Energy gap
- Cu2WS4: 2.1 eV
- Cu5Zn8: 0 eV
- Cu4Al3: 0 eV
- NaHfCuSe3: 1.3 eV
- La5Cu6.33O4S7: 2.0 eV
- Sr0.95Ti0.995Cu0.005O3: 3.3 eV